Experimental results

formula & method & unit cell \\
\hline
C4H7ClCuNO (C2/m, 100 K) & experiment & 10.60 Å³ per atom \\
Ho3Ir1.69In4.31 (P-6) & experiment & a = 7.75 Å, c = 3.785 Å \\
Eu(BS2)2 (P21/c) & experiment & a = 6.433 Å, b = 14.099 Å, c = 6.073 Å \\
HoZnSi (P6/mmm) & experiment & c = 3.941 Å \\